For Ca₂FeOsO₆, the energy gap is 1.2 eV.

Take the energy gap of CaCd₂P₂ to be around 1.58 eV.